Measured properties

composition	unit cell (experimental)
C2H3O2 (P21/c, 220 K)	8.72 Å³ per atom
Y (P63/mmc)	a = 3.647 Å, c = 5.731 Å, 33.01 Å³ per atom